formula, source, refractive index
"Al2SiO5 (P-1, at 589 nm, middle principal value)", experimental, 1.719
"KH2PO4 (I-42d, at 546 nm, in the basal plane, 293 K)", experimental, 1.5115
"KNbO3 (Amm2, at 846 nm, least principal value)", experimental, 2.13
"LiI (Fm-3m, at 589.3 nm)", experimental, 1.955
"Ca2Si (Pnma, film)", experimental, 3.53
"Li3PO4 (Pnma, powder, at 589 nm, least principal value)", experimental, 1.55
"MoTe2 (P63/mmc, at 1550 nm, 2H, in the basal plane)", experimental, 4.84
"Rb2NiS2O14H12 (P21/c, powder, at 589 nm, least principal value)", experimental, 1.488
"CaNb2O6 (Pbcn, along a)", experimental, 2.07
"K3NaS2O8 (P-3m1, powder, at 589 nm, along c)", experimental, 1.499
"BaS (Fm-3m, at 589 nm)", experimental, 2.155
"CuF2H4O2 (C2/m, powder, at 589 nm, least principal value)", experimental, 1.502
"Al0.74Ga1.26O3 (R-3c, along c)", experimental, 1.848
"Ga5CuSe8 (P-42m, polycrystal, 295 K)", experimental, 2.62
"TeO2 (P41212, at 532 nm, alpha-TeO2 tetragonal, in the basal plane)", experimental, 2.3001
CdGa2Te4 (I-4), experimental, 3
"CaSrBaF6 (Fm-3m, at 1539 nm)", experimental, 1.4458
"BP (F-43m, at 778 nm)", experimental, 2.98
"Gd3Ga5O12 (Ia-3d, at 589 nm)", experimental, 1.97
"Ca1.03Mn0.84Mg0.115Fe0.015C2O6 (R-3, at 589 nm, in the basal plane)", experimental, 1.727
"AgBr (Fm-3m, at 589.3 nm)", experimental, 2.253
"RbClO4 (Pnma, powder, at 589 nm, least principal value)", experimental, 1.465
"CuBr (F-43m, at 589 nm)", experimental, 2.116
CdSe0.75S0.25 (P63mc), experimental, 2.38
"CdSe (P63mc, at 4000 nm, along c)", experimental, 2.4685
"CaCl2(H2O)6 (P321, at 589 nm, in the basal plane)", experimental, 1.55
"Na2CaSiO4 (P213, powder, at 589 nm)", experimental, 1.594
"Zn(CN)2 (Pn-3m, powder, at 589 nm)", experimental, 1.47
"MgMoO4 (C2/m, powder, at 589 nm, greatest principal value)", experimental, 1.84
"Al0.998Fe0.002HO2 (Cmcm, at 589 nm, middle principal value)", experimental, 1.657
"KLiSO4 (P63, powder, at 589 nm, along c)", experimental, 1.469
"FeH2SO5 (C2/c, at 589 nm, middle principal value)", experimental, 1.623